Measured properties

Measurements on Ni0.45Cu0.55 (Fm-3m, film) yield a Young's modulus of 172 GPa.
Measurements on LaPO4 (P21/c, polycrystal) yield a Young's modulus of 151 GPa.
Measurements on TiB1.97 (P6/mmm) yield a Young's modulus of 585 GPa.
Measurements on Ta0.976W0.024 (Im-3m) yield a Young's modulus of 176 GPa.
By experiment, one obtains for Ti2V2C3N (Fm-3m) a Young's modulus of 450 GPa.
By experiment, one obtains for NbCrO4 (P42/mnm) a Young's modulus of 253 GPa.
By experiment, one obtains for Ti2.08Ni2Sn0.92 (P42/mnm) a Young's modulus of 209 GPa.
By experiment, one obtains for SmS (Fm-3m) a Young's modulus of 83 GPa.